Values from experiment

formula, source, shear modulus [GPa]
Mg2SiO4 (Pnma), experimental, 82
"Cu3Sn (Cmcm, polycrystal)", experimental, 42
VFe (Pm-3m), experimental, 66
"ZrCo (Pm-3m, polycrystal, 296 K)", experimental, 49
"Nd2SrAl2O7 (I4/mmm, polycrystal)", experimental, 104
SiO2 (P42/mnm), experimental, 228
"Ba0.42Ni4Sb8.2Sn3.8 (Im-3, 98% dense, 295 K)", experimental, 43
RbCl (Fm-3m), experimental, 7.6
"Cu2Ga0.1Ge0.9Se3 (Imm2, 295 K)", experimental, 21
NbC (Fm-3m), experimental, 198
Be2SiO4 (R-3), experimental, 99
Ti3SiC2 (P63/mmc), experimental, 144
"CaSnO3 (Pnma, powder)", experimental, 89
SiO2 (P43212), experimental, 39
KMnF3 (Pm-3m), experimental, 32
NbCr2 (Fd-3m), experimental, 80
NbN (Fm-3m), experimental, 152
"Cu (Fm-3m, polycrystal, 295 K)", experimental, 45
"ZnP2 (P43212, by ultrasound, on a single crystal)", experimental, 39